KMnBi (P4/nmm, powder, 8.5 K) by measurement -> unit cell a = 4.72 Å
Sn4P3H6C2NO12 (P21/c, 293 K) by measurement -> unit cell 13.0 Å³ per atom